The forbidden gap of CeGa2 is 0 eV, as it is metallic.

CeAl4Ni is metallic, so its forbidden gap is 0 eV.

For Ce2Ge5Rh3, the forbidden gap is zero.

Ce(AgGe)2 is a metal, with no forbidden gap.